The valence and conduction bands of Li2MgGeO4 are separated by 5.47 eV. MgY6Si2S14 is known to have a bandgap of 2.26 eV. Take the bandgap of Na4MgGe2Se6 to be approximately 2.53 eV. For Na2MgPb, the bandgap is zero. Another example is MgWO4, with a bandgap of approximately 4.06 eV. What is the bandgap of CeMg2? It has none, as it is a metal.